composition & method & unit cell \\
\hline
Ni0.5Zn0.5Fe2O4 (Fd-3m) & experiment & a = 8.389 Å \\
YB2Pd2C (I4/mmm) & experiment & c = 10.74 Å \\
K3NiO2 (P43212, powder) & experiment & a = 6.036 Å, c = 14.052 Å \\
ZnAu (Pm-3m) & experiment & a = 3.19 Å, 16.23 Å³ per atom \\
NpPS4 (I41/acd, 296 K) & experiment & a = 10.852 Å, c = 19.249 Å, 23.61 Å³ per atom \\
C8H6EuNO8 (P-1, 93 K) & experiment & 11.24 Å³ per atom \\
Ca(InP)2 (P63/mmc, 90 K) & experiment & a = 4.022 Å, c = 17.408 Å \\
CrFeP (Pnma) & experiment & a = 5.833 Å, b = 3.569 Å, c = 6.658 Å, 11.55 Å³ per atom \\